Cs2SnCl4.25Br1.75 possesses an energy gap of approximately 3.77 eV. Cs3Bi2Br4.48Cl4.52 (E_g = 2.78 eV) is a semiconductor.